Some typical values of the band gap are 0 eV for NbMo6S8, 2.57 eV for PbGeS3, 3.9 eV for Li2ZnSiS4, 2.53 eV for GdSF, 2.0 eV for MnS2 and 0.25 eV for FePS.